Laboratory data

NdP5O14 (P21/c, 290 K) by measurement -> unit cell 12.83 Å³ per atom
Fe3O4 (Fd-3m) by measurement -> unit cell a = 8.398 Å